Table 2. Band gap of some solids
Material	Eg (eV)
Ba2As2S5	2.02
BaC6	0
Ba0.75Sr1.25ZnWO6	3.58
Ba2Cd(BO2)6	4.59
Ba2GdSbO6	4.46
Ba2CoO2Ag2Se2	1.49
Ba3ScInO5Cu2S2	2.41
BaBiBS4	2.34
Ba2ZrTiO6	3.3
BaGa2SiSe6	2.88